Laboratory data

[experimental] Mo (Im-3m, powder, 300 K): Zero-pressure volume V0 of the two-atom bcc cell of Mo, from a third-order Birch-Murnaghan fit to compression data up to 80 GPa at 300 K (fitted with K0 = 273 GPa and K0' = 3.6): value = 31.22 A^3 per cell